Gap
- ZnTiO3: 3.1 eV
- Cu3TiO4: 2.15 eV
- In2Ge2O7: 4.43 eV
- Tb4O4Se3: 1.38 eV